Sb2Se1.5Te1.5 exhibits a band gap of approximately 0.09 eV. Sn2SbS1.8Se0.2I3's band gap is about 1.6 eV.